Table 3. Bandgap of some solids
Material	Eg (eV)
aluminium fluoride (AlF3)	11.0
LaAl2Ge2	0
Cu4Al3	0
UAu2Al	0